With a bandgap of 1.35 eV, InP is a semiconductor. Consider Sr2InO3CuSe, which has a bandgap of approximately 1.88 eV. What is the bandgap of Cd(InTe2)2? It is around 1.15 eV. The bandgap of Ba2In2O5 is around 2.94 eV. CePdIn is a metal (E_g = 0 eV). HgIn2Se4 possesses a bandgap of 1.45 eV. It takes about 2.3 eV to lift an electron across the bandgap of NaInS2. With a bandgap of 1.55 eV, Ag2In2GeSe6 is a semiconductor. ZnIn2S4 (hexagonal)'s bandgap is 2.29 eV. AgIn5Te8 (alloy) (E_g = 0.99 eV) is a semiconductor.